CeIrGe3 is metallic, so its forbidden gap is 0 eV.

What is the forbidden gap of Cd4GeSe6? It is approximately 1.77 eV.

The valence and conduction bands of Cu2.10Zn1.02Ge0.77Si0.20Se4 are separated by 1.41 eV.

The accepted value for the forbidden gap of Ag2ZnGeS4 is 2.5 eV.

UFe2Ge2 has a forbidden gap of 0 eV. It is a metal.

For Cu2.09Zn1.06Ge0.95Se4, E_g = 1.31 eV.

The conduction band of Cu0.68Ga0.64Ge0.35S2 lies 2.3 eV above its valence band.

GeIrZr is metallic, so its forbidden gap is 0 eV.

The conduction band of Co2GeO4 lies 3.16 eV above its valence band.

EuCdGeSe4 possesses a forbidden gap of 2.25 eV.